- C16H24Br4N2Zn (P1, 293 K): unit cell (measured) 11.66 Å³ per atom
- LuCeV2O8 (I41/amd): unit cell (measured) a = 7.207 Å, c = 6.365 Å